NbPS
Band gap: 0 eV

potassium dihydrogen phosphate
Band gap: 7.0 eV

Rb2CdP2Se6
Band gap: 2.58 eV

K2BaP2S6
Band gap: 4.1 eV

CuBi(PSe3)2
Band gap: 1.2 eV

In3As1.989P1.011
Band gap: 0.7 eV